The energy gap in platinum disulphide amounts to about 0.95 eV. What is the energy gap of Sn3Se5S? It is 1.41 eV. Barium sulphide (BaS) exhibits an energy gap of approximately 3.8 eV. The accepted value for the energy gap of Sr2CdGe2OS6 is 3.13 eV. How wide is the energy gap in Na2In2SiS6? It's about 3.27 eV. Another example is FeC2(SN)2, with an energy gap of around 3.2 eV.